compound, source, unit cell
K2UW2O10 (Pnma), lab-measured, "a = 13.946 Å, b = 7.588 Å, c = 8.616 Å, 15.20 Å³ per atom"
"PrB7IO15 (P21/c, 100 K)", lab-measured, 14.34 Å³ per atom